| Material | $E_g$ (eV) |
|---|---|
| Li2In2GeSe6 | 2.3 |
| LiMo6Se8 | 0 |
| CsLi0.2W1.8O6 | 3.5 |
| Li2ZnSiS4 | 3.9 |
| Li2CuMo2O8 | 1.54 |
| Rb2LiVO4 | 3.8 |
| Li0.5Ag0.5GaSe2 | 2.2 |
| LiTaO3 | 4.7 |
| Cs2LiVO4 | 3.7 |
| LiLu(MoO4)2 | 3.58 |